SbSBr possesses a band gap of about 2.22 eV. The valence and conduction bands of KAgCdS2 are separated by approximately 1.92 eV.